Values from experiment

Experiment gives PrN (Fm-3m) a unit cell of a = 5.135 Å, 16.93 Å³ per atom.
Experiments find that LuNbO4 (C2/c, powder) has a unit cell of b = 10.82 Å.